formula & method & unit cell \\
\hline
Nb3Au (Pm-3n) & experiment & a = 5.2 Å \\
BaCdPF (P4/nmm, powder) & experiment & c = 9.493 Å \\
LaAg0.32Au0.68Sb2 (P4/nmm, tetragonal ZrCuSi2-type) & experiment & a = 4.42 Å, c = 10.572 Å \\
TiFe0.8Ni1.2Al (Fm-3m, Heusler, Fe/Ni mixed on 8c, partial Ti/Al disorder) & experiment & a = 5.88 Å \\
Rb1.56Ni0.78Ti7.22O16 (I4/m, 301 K) & experiment & a = 10.191 Å, c = 2.964 Å \\
MnWO4 (P2/c) & experiment & 11.53 Å³ per atom \\
Y0.7Lu0.3MnO3 (P63cm) & experiment & a = 6.103 Å, c = 11.403 Å \\
Dy3Ag4Sn4 (Immm, powder) & experiment & a = 4.53 Å, b = 7.283 Å, c = 15.115 Å \\
BaZnPF (P4/nmm, powder) & experiment & a = 4.156 Å \\
RbCeTe2 (R-3m) & experiment & a = 4.652 Å, c = 25.336 Å, 39.57 Å³ per atom \\
Cs2KMnC6N6 (P21/c, 293 K) & experiment & 22.13 Å³ per atom \\
ScGa3 (Pm-3m) & experiment & a = 4.095 Å, 17.17 Å³ per atom \\